The accepted value for the gap of BaV2SeO8 is around 2.13 eV.

Ba2ThCu2S5 and BaAu2S2 have gaps of 1.86 and 2.49 eV, respectively.

BaTeO3 (P21/m) has a 3.7 eV gap.